It takes approximately 2.13 eV to lift an electron across the gap of TlErP2Se6.

TlMo6Se8 has a gap of 0 eV. It is a metal.

CdTl2SnSe4 possesses a gap of 1.39 eV.

What is the gap of Hg5Tl7? It has none, as it is a metal.